Some typical values of the band-gap energy are 0.12 eV for GaNb4Se8, 0 eV for NbRuB, 1.3 eV for CuNb3O8, 0 eV for Nb3Ga, 0 eV for Nb2PdSe5, 4.09 eV for LiNb0.3Ta0.7O3, 0 eV for Nb3Bi, 2.8 eV for AgNbO3, 0 eV for Nb3P and 0 eV for Nb3Be2.